Table 4. Bandgap of some solids
Material	E_g (eV)
Ag0.5Ga0.5Ge0.5Se2	1.86
Nb5Ga3	0
Ho3GaS6	3.03
GaTaO4	4.61
Bi2Ga4O9	2.75
Ni3Ga	0